Band gap
- B12Sc: 0 eV
- Lu0.5Sc0.5FeO3: 1.75 eV
- ScV0.3P0.7O4: 3.94 eV
- ScRh2: 0 eV
- Sr3Sc2Cu2S2O5: 3.14 eV
- CuScO2: 3.5 eV
- LaScO3: 6.0 eV
- ScCuCa0.05O2: 3.93 eV
- ScVO4: 3.49 eV
- Cs5P5Se12: 2.17 eV